compound & method & band gap [eV] \\
\hline
SrTiO3 (Pm-3m, powder, diffuse reflectance) & experiment & 3.24 \\
Zn0.96S (P63mc, nanostructure, UV-vis reflectance) & experiment & 3.67 \\